compound	unit cell (experimental)
AgPO3 (P21/c)	13.11 Å³ per atom
LaYbSe3 (Cmcm)	a = 4.062 Å, b = 13.094 Å, c = 9.932 Å, 26.41 Å³ per atom